For Li2TiTeO6, $E_g$ = 3.67 eV.

The band gap of CrTe is 0 eV, as it is metallic.

Ga2Se0.3Te2.7 possesses a band gap of 1.15 eV.

The conduction band of SnSe0.8Te0.2 lies about 0.6 eV above its valence band.

Bi2Te1.6S1.4 ($E_g$ = 0.2 eV) is a narrow-gap material.

The conduction band of SnTe lies about 0.18 eV above its valence band.

The band gap is 1.72 eV in Cd0.9Be0.1Te, against 0.31 eV in PbTe.

Going from Bi2Te1.5S1.5 to Mn3TeO6, the band gap rises from 0.2 eV to 2.6 eV.